Li2Cd3(SeO3)4 is a wide-gap material. Its band gap is 4.88 eV.

CsB3O5 exhibits a band gap of 7.42 eV.

For Pb2BO3Br, Eg = 3.33 eV.

NaTePO5 exhibits a band gap of around 3.83 eV.

TeO3 exhibits a band gap of about 3.25 eV.

Another example is Gd2CuO4, with a band gap of around 1.41 eV.

The band gap of Ti0.9688V0.0312O2 (3.22 eV) is narrower than that of Gd2O3 (5.3 eV).

With a band gap of around 0.9 eV, NaV2O5 is a semiconductor.

With a band gap of about 3.5 eV, CsMg0.25W1.75O6 is a wide-gap material.